Reported measurements

[measured] Zr4Pd2O (Fd-3m, ceramic, cubic eta-carbide type, calorimetric): Debye temperature = 194 K
[measured] CsTh2Mn4P4N2 (I4/mmm, polycrystal, calorimetric): Debye temperature = 273 K
[measured] LuGa3 (Pm-3m, cubic AuCu3-type, calorimetric): Debye temperature = 232 K
[measured] ThAsSe (P4/nmm, calorimetric): Debye temperature = 254 K